Bi2Zr2O7
Band-gap energy: 2.27 eV

ErV2BiO8
Band-gap energy: 2.63 eV

KBiS2 (alloy)
Band-gap energy: 1.23 eV

Sr2F2Bi0.667S2
Band-gap energy: 1.85 eV

BiI
Band-gap energy: 0.14 eV

AgBi3S5
Band-gap energy: 0.6 eV